{"formula": "GaP (F-43m): Frequency of the local vibrational mode of dilute 10B on a Ga site in GaP, lying above the host's phonon bands", "source": "measured", "value [cm-1]": 592.75}